Measured properties

formula & method & value [dimensionless (per unit strain)] \\
\hline
SiO2 (P3121): Photoelastic coefficient p11 of alpha-quartz: change of the inverse optical (electronic) permittivity along x per unit tensile strain along x, in the basal plane, other strains zero. Positive means tension lowers the permittivity. Biaxial (0001) strain acts on the in-plane component through p11 + p12 & experiment & 0.16 \\